Table 7. Band gap of some solids
Material	E_g (eV)
Ga2Se3 (sphalerite)	1.98
copper cadmium tin selenide (Cu2CdSnSe4)	0.94
SnS1.2Se0.8	1.71
thallium indium diselenide (TlInSe2)	1.21
Ag2BaSiSe4	1.83
triiron tetraselenide (Fe3Se4)	0